The band gap is 2.06 eV for Tl2TeBr6, 2.45 eV for Cs3Bi0.8Sb1.2Br9, 0.6 eV for Te2Br and 1.75 eV for Cs1.96K0.04AgBiBr6.